Another example is GeSe, with a band gap of about 1.16 eV.

What is the band gap of RbGeBr3? It is around 2.74 eV.

With a band gap of around 0.7 eV, Si0.046Ge0.945Sn0.009 is a semiconductor.

What is the band gap of Ge2Pd2Yb? It has none, as it is a metal.

For KEuGeS4, the band gap is 1.71 eV.

Ge2Zr is a metal ($E_g$ = 0 eV).

The band gap is 5.68 eV in MgGeO3, against 1.77 eV in Cd4GeSe6.

MoGe2 is a metallic conductor, and has no band gap.

ZnEuGeS4 has a 2.26 eV band gap.